What is the band gap of MnU6? It has none, as it is a metal. MnCu2GeSe4 is a semiconductor. Its band gap is 1.48 eV. Another example is Mn2Ga2S5, with a band gap of 1.58 eV. Mn3Si has a band gap of 0 eV. It is a metal. Mn4Ta2O9 possesses a band gap of approximately 3.5 eV. DyMn2O5 is a semiconductor with a band gap of approximately 1.78 eV. With a band gap of about 3.3 eV, LiMgN is a wide-gap material. MgO has a wider band gap (7.8 eV) than Mg3As2 (2.6 eV). CeMg3 has no band gap: it is a metal.